OsV3 is a metallic conductor, and has no band gap.

The band gap in Ca2Os2O7 amounts to 0.24 eV.

YOs4P12 is a metal, with no band gap.

For Os2Sc, the band gap is zero.

For OsZrP, the band gap is zero.

The band gap in CsH3(SeO3)2 amounts to approximately 4.77 eV.